Table 9. Gap of some solids
Material	E_g (eV)
CsInSnS4	2.92
Sr2SnS3F2	3.06
Ti(SnO2)2	1.5
SiSn2S4	2.0
PdSn	0
Cs2CdSn3Se8	2.16